Some typical values of the band gap are 3.7 eV for Co(IO3)2 and 0 eV for Co.